[lab-measured] AlN (P63mc, film): Approximate share of Al replaced by Cr at which the rocksalt phase first appears in sputtered wurtzite AlN films (metastable limit, not the equilibrium solubility): value = 30 % of cation sites